BiI0.3Br0.7
Forbidden gap: 0.2 eV

Cs₂TiI₂Br₄
Forbidden gap: 1.38 eV

Cs₂Au₂I₆
Forbidden gap: 1.31 eV

BiSeI
Forbidden gap: 1.32 eV

BaNbO(IO₃)₅
Forbidden gap: 3.64 eV

Rb2SnBr5.5I0.5
Forbidden gap: 2.29 eV

Hg₃S₂I₂
Forbidden gap: 2.25 eV

BiOBr0.625I0.375
Forbidden gap: 1.84 eV

Cs2SnI3.18Br2.82
Forbidden gap: 1.52 eV

BiI
Forbidden gap: 0.14 eV